Table 9. Band gap of some solids
Material	E_g (eV)
K2TeI6	1.38
Cs3Cu2I5	3.8
SbTeI	1.28
AsI3(S8)3	2.31
SrIBr	5.7
CsSnIBr2	1.65